The accepted value for the gap of FeSi is 0.06 eV. Take the gap of GeS0.79Se0.21 to be approximately 1.49 eV. How wide is the gap in Pb0.6Ge0.4Se? It's 0.4 eV. TlSbP2Se6 possesses a gap of 1.68 eV.